Values from experiment

Mn(SbO2)2 (P42/mbc, powder, in the basal plane, 300 K) by measurement -> linear thermal expansion coefficient 8 10⁻⁶/K